| Compound | Band gap (eV) |
|---|---|
| NaInO₂ | 3.9 |
| InTe | 0.22 |